Table 7. Band gap of some solids
Material	$E_g$ (eV)
GaP	2.26
GdCrO₃	3.21
Gd₂SnSe₅	1.7
GdSi₂	0